As measured, RbC4SO3F9 (P21/c, 173 K) is found to have a unit cell of 13.6 Å³ per atom.

La4Se3O4 (Amm2, 298 K) was studied experimentally, and its unit cell equals a = 8.58 Å, b = 4.09 Å, c = 13.16 Å, 21.0 Å³ per atom.

As measured, CoAs2S6N6F18 (P21/c) is found to have a unit cell of 17.1 Å³ per atom.

As measured, Ba2YMoO6 (Fm-3m, powder, 297.8 K) is found to have a unit cell of a = 8.39 Å.

ZnC2O6N4H8 (P-1, 293 K) was studied experimentally, and its unit cell equals 9.7 Å³ per atom.

Li2CuP (P63/mmc, 150 K) was studied experimentally, and its unit cell equals a = 4.05 Å, c = 7.71 Å, 13.7 Å³ per atom.

Ba2GeS4 (Pnma, 296 K) was studied experimentally, and its unit cell equals a = 8.98 Å, b = 6.88 Å, c = 12.22 Å.

Pb5S2I6 (C2/m) was studied experimentally, and its unit cell equals 35.3 Å³ per atom.

As measured, KP2H4PtO9 (P-1, 123 K) is found to have a unit cell of 11.4 Å³ per atom.

As measured, LiCN (Pnma) is found to have a unit cell of a = 8.73 Å, b = 3.73 Å, c = 6.52 Å, 17.7 Å³ per atom.

As measured, LaCo2B2 (I4/mmm, powder, 300 K) is found to have a unit cell of a = 3.61 Å, c = 10.21 Å.

Mn3ZnO7 (R-3) was studied experimentally, and its unit cell equals a = 7.55 Å, c = 14.22 Å.

H9C5NO4 (Ibam, 295 K) was studied experimentally, and its unit cell equals a = 10.67 Å, b = 18.48 Å, c = 7.28 Å, 9.4 Å³ per atom.

Mn0.93Pd0.07CoGe (P63/mmc, 295 K) was studied experimentally, and its unit cell equals a = 4.08 Å, c = 5.29 Å.

K3CoC6N6 (Pbcn, 296 K) was studied experimentally, and its unit cell equals a = 10.35 Å, b = 8.36 Å, c = 13.35 Å, 18.1 Å³ per atom.

As measured, NbCoTe2 (P21/c, 298 K) is found to have a unit cell of 22.4 Å³ per atom.

As measured, Gd2Zn6Ge3 (P-62m) is found to have a unit cell of a = 7.59 Å, c = 4.03 Å, 18.3 Å³ per atom.

As measured, ErTiSi (P4/nmm, powder) is found to have a unit cell of c = 7.48 Å.

Na2SO4 (Fddd) was studied experimentally, and its unit cell equals a = 5.87 Å, b = 9.83 Å, c = 12.3 Å, 12.7 Å³ per atom.

Sm1.95Ca0.05Zr2O6.975 (Fd-3m, doped, pyrochlore, 295 K) was studied experimentally, and its unit cell equals a = 10.59 Å.

As measured, CaSn3 (Pm-3m) is found to have a unit cell of a = 4.73 Å, 26.5 Å³ per atom.

ErZn12 (I4/mmm) was studied experimentally, and its unit cell equals a = 8.85 Å, c = 5.2 Å, 15.6 Å³ per atom.

As measured, Rb3GaP2 (Pbca) is found to have a unit cell of a = 9.16 Å, b = 14.63 Å, c = 24.89 Å, 34.8 Å³ per atom.

As measured, CaAlCuSi2O9 (C2/m) is found to have a unit cell of 12.2 Å³ per atom.